UNi2Ge2 has a band gap of 0 eV. It is a metal. What is the band gap of UPt2Sn? It has none, as it is a metal. UGa5Ni is metallic, so its band gap is 0 eV. UB2 has a band gap of 0 eV. It is a metal. The band gap of UO2 is 2.1 eV. U3Si is a metal ($E_g$ = 0 eV).